Reported measurements

[experimental] ZnAg (Pm-3m): Chemical order-disorder temperature (CsCl-type B2 order to disordered bcc) of AgZn with 4% of the Ag atoms replaced by Au (Ag48Zn50Au2), uncertainty 5 deg C; Au raises it from the 233 deg C quoted for Au-free AgZn: value = 296 deg C